LiVO₃
Bandgap: 3.1 eV

LaVO₃
Bandgap: 1.1 eV

V₃O₅
Bandgap: 0.62 eV

DyVO₄
Bandgap: 3.72 eV